The valence and conduction bands of copper metaborate (CuB₂O₄) are separated by around 4.0 eV. Take the forbidden gap of Sr₂MnGe₂OS₆ to be 3.2 eV. CsIO₂F₂ and sodium molybdate (Na₂MoO₄) have forbidden gaps of 4.5 and 4.57 eV, respectively. Sr₂GaNbO₆ and SrGeOS₂ have forbidden gaps of 3.8 and 3.9 eV, respectively. BaTa₂V₂O₁₁'s forbidden gap is 2.36 eV. The forbidden gap in vanadium pentoxide (V₂O₅) amounts to around 2.24 eV. Thulium(III) oxide (Tm₂O₃) is an insulator whose forbidden gap is about 5.4 eV. LaSO is a semiconductor whose forbidden gap is approximately 2.56 eV.